Nickel phosphorus triselenide ($E_g$ = 1.2 eV) is a semiconductor.

UNi2Ge2 has no bandgap: it is a metal.

EuNi2P4 is a metallic conductor, and has no bandgap.

For ZrNi2Ga, the bandgap is zero.